Experimental results

| compound | Sommerfeld coefficient [mJ/(mol K²)], experimental |
|---|---|
| Ta4Pd3Te16 (C2/m, from 4.5 to 7 K, from the heat capacity, on a dozen single crystals) | 42.8 |
| Ba4Si23 (Pm-3n, from 1.5 to 5 K, from the normal-state specific heat, on a polycrystal) | 61.85 |